The band gap in Ba2B5O9Cl amounts to 6.56 eV.

Y2C2Cl2 is a metal ($E_g$ = 0 eV).

The band gap of CrCl3 is 3.0 eV.

Sr3Fe2Cl2O5 has a band gap of 2.2 eV.

With a band gap of 2.65 eV, CsPbBr1.2Cl1.8 is a semiconductor.

Na3Sn2ClF6 is a wide-gap material whose band gap is approximately 3.88 eV.